{"formula": "BaF2 (Fm-3m, fluorite, 300 K)", "source": "measured", "highest zone-centre phonon [cm⁻¹]": 240.9}
{"formula": "Fe4Nb2O9 (P-3c1, powder, trigonal, corundum-derived)", "source": "measured", "highest zone-centre phonon [cm⁻¹]": 850}
{"formula": "Li3PO4 (Pnma, powder)", "source": "measured", "highest zone-centre phonon [cm⁻¹]": 1153}
{"formula": "Li4HN (I41/a, powder)", "source": "measured", "highest zone-centre phonon [cm⁻¹]": 775}
{"formula": "NiS1.77Se0.23 (Pa-3, pyrite, 312 K)", "source": "measured", "highest zone-centre phonon [cm⁻¹]": 477.3}
{"formula": "BS (R-3m, powder, rhombohedral, gamma-GaS type, 300 K)", "source": "measured", "highest zone-centre phonon [cm⁻¹]": 1047}
{"formula": "CuO (C2/c, powder, monoclinic (tenorite), 300 K)", "source": "measured", "highest zone-centre phonon [cm⁻¹]": 625}
{"formula": "InSe (P63/mmc)", "source": "measured", "highest zone-centre phonon [cm⁻¹]": 226.7}
{"formula": "C16H8Br2N2O2 (P21/c, powder)", "source": "measured", "highest zone-centre phonon [cm⁻¹]": 3283}
{"formula": "LaAlSi (I41md, body-centered tetragonal, LaPtGe-type, 300 K)", "source": "measured", "highest zone-centre phonon [cm⁻¹]": 422}
{"formula": "H4NF (P63mc, powder)", "source": "measured", "highest zone-centre phonon [cm⁻¹]": 2876}
{"formula": "Fe2TiO4 (Fd-3m)", "source": "measured", "highest zone-centre phonon [cm⁻¹]": 679}
{"formula": "Cu2PHO5 (Pnnm, powder)", "source": "measured", "highest zone-centre phonon [cm⁻¹]": 3470}
{"formula": "LaSO (Cmce, powder)", "source": "measured", "highest zone-centre phonon [cm⁻¹]": 498}
{"formula": "MgH2SO5 (C2/c, powder, 295 K)", "source": "measured", "highest zone-centre phonon [cm⁻¹]": 3388}
{"formula": "GaN (P63mc, 300 K)", "source": "measured", "highest zone-centre phonon [cm⁻¹]": 692}
{"formula": "Zn0.25Fe2.75O4 (Fd-3m)", "source": "measured", "highest zone-centre phonon [cm⁻¹]": 680}
{"formula": "MoSSe (P3m1, monolayer, Janus 2H-type monolayer, 10 K)", "source": "measured", "highest zone-centre phonon [cm⁻¹]": 444}
{"formula": "Cr2S3 (R-3, powder)", "source": "measured", "highest zone-centre phonon [cm⁻¹]": 363.5}
{"formula": "ZrNCl (R-3m)", "source": "measured", "highest zone-centre phonon [cm⁻¹]": 605}
{"formula": "K3AuSe13 (P2/c, powder)", "source": "measured", "highest zone-centre phonon [cm⁻¹]": 264}
{"formula": "Tl3AsS3 (R3m, powder, 77 K)", "source": "measured", "highest zone-centre phonon [cm⁻¹]": 357}
{"formula": "Zn2GeO4 (R-3)", "source": "measured", "highest zone-centre phonon [cm⁻¹]": 802}
{"formula": "LaRhGe3 (I4mm, body-centred tetragonal, non-centrosymmetric, 10 K)", "source": "measured", "highest zone-centre phonon [cm⁻¹]": 267.1}
{"formula": "CuHClO (P21/c, powder, 295 K)", "source": "measured", "highest zone-centre phonon [cm⁻¹]": 3388}
{"formula": "BaWO4 (I41/a, scheelite, 300 K)", "source": "measured", "highest zone-centre phonon [cm⁻¹]": 926}
{"formula": "CaC6 (R-3m, stage-1 graphite intercalation compound, 300 K)", "source": "measured", "highest zone-centre phonon [cm⁻¹]": 1510}
{"formula": "C12H30I4N2 (C2/m)", "source": "measured", "highest zone-centre phonon [cm⁻¹]": 3011}
{"formula": "GeBi2Te4 (R-3m, 4 K)", "source": "measured", "highest zone-centre phonon [cm⁻¹]": 159.8}
{"formula": "CaO (Fm-3m)", "source": "measured", "highest zone-centre phonon [cm⁻¹]": 295}
{"formula": "InP (F-43m, zinc blende)", "source": "measured", "highest zone-centre phonon [cm⁻¹]": 302}
{"formula": "C3H10Cl2N2O4 (P-1, 295 K)", "source": "measured", "highest zone-centre phonon [cm⁻¹]": 3328}